composition	band gap (experimental) [eV]
Ga1.6Fe0.4O3 (R-3c, diffuse reflectance, 295 K)	2.9